B2OsSc is a metallic conductor, and has no bandgap.

Another example is CdSc2S4, with a bandgap of 2.3 eV.

Take the bandgap of cerium scandate to be 2.91 eV.

The bandgap of scandium (Sc) is 0 eV, as it is metallic.